With a band gap of approximately 3.4 eV, Cs2SnCl2.35Br3.65 is a wide-gap material. Iron oxychloride (FeOCl) is a semiconductor. Its band gap is 1.9 eV.